Ti0.9532V0.0468O2 exhibits a band gap of 3.12 eV.

The accepted value for the band gap of iron(III) titanate is 2.2 eV.

Titanium diberyllide has a band gap of 0 eV. It is a metal.

$E_g$(Ti0.9375V0.0625O2) = 2.91 eV.

CsLa2Ti2NbO10 has a band gap of 3.85 eV.

For Rb1.56Ni0.78Ti7.22O16, the band gap is approximately 2.45 eV.